Zinc telluride possesses a forbidden gap of 2.26 eV.

What is the forbidden gap of Zn0.9Ga0.1N0.1O0.9? It is about 2.82 eV.

Zn0.51Mn0.49Ga2Se4 is a semiconductor. Its forbidden gap is 2.38 eV.

ZnGaTe2 is a semiconductor with a forbidden gap of about 1.2 eV.